CaHg₃
Band-gap energy: 0 eV

Ca₂Sb₂O₇
Band-gap energy: 4.02 eV

Ca₂Ge₇O₁₆
Band-gap energy: 5.5 eV

Ca₃GeO
Band-gap energy: 0.8 eV